Nb5Si3 is a metallic conductor, and has no band gap. What is the band gap of Ir4Sc5Si10? It has none, as it is a metal. Al2(FeSi)3 has a band gap of around 0.18 eV. Cr5Si3 has a band gap of 0 eV. It is a metal. Cu2Sn0.5Si0.5S3 and Sr2MgSi2O7 have band gaps of 1.4 and 7.0 eV, respectively. The conduction band of Li2In2SiSe6 lies approximately 2.54 eV above its valence band. What is the band gap of YbPd2Si2? It has none, as it is a metal. Y4S3(Si2O7) possesses a band gap of 3.6 eV. The valence and conduction bands of Cu2SiS3 are separated by about 2.56 eV.